Bi12GeO20 has a 3.25 eV energy gap. EuV2BiO8 has a 2.64 eV energy gap. BiGaTeO6 exhibits an energy gap of 3.49 eV. How wide is the energy gap in cadmium(II) oxide (CdO)? It's 0.84 eV. Take the energy gap of BaNbO(IO3)5 to be 3.64 eV. The energy gap in Dy4Ti(SeO)4 amounts to approximately 0.31 eV. The energy gap in Na6Si3S8O amounts to 3.57 eV. Eg(copper cobaltite (CuCo2O4)) = 1.38 eV. LuGG is known to have an energy gap of 5.53 eV. The energy gap in strontium indium oxide (SrIn2O4) amounts to 3.6 eV.